For AgTe₄Au, the band gap is zero.

Consider AgIO₄, which has a band gap of about 1.69 eV.

The accepted value for the band gap of CsAgCdS₂ is 2.42 eV.

With a band gap of 2.44 eV, Cs₂TiAg₂S₄ is a semiconductor.